Laboratory data

- YbB6 (Pm-3m, cubic hexaboride (CsCl-type arrangement), ARPES with K-dosing and non-parabolic dispersion fits, 30 K): band gap (measured) 0.32 eV
- Sn4Se3S (Pnma, 300 K): band gap (measured) 0.94 eV
- Ca2PbO4 (Pbam, powder, orthorhombic): band gap (measured) 2.94 eV
- In2Se3 (P61, film, gamma, UV-Vis-NIR transmission and reflection): band gap (measured) 1.9 eV
- Cs2HgSe2(H2O)2 (Cccm, powder, diffuse reflectance): band gap (measured) 2.4 eV
- Cs2AgBi0.3Sb0.7Br6 (Fm-3m, film, photothermal deflection spectroscopy): band gap (measured) 2.1 eV
- CeO2 (Fm-3m, nanostructure, diffuse reflectance): band gap (measured) 3.17 eV
- Ba2AsSbSe5 (P21, powder, monoclinic Ba2As2Se5 type, diffuse reflectance): band gap (measured) 1.43 eV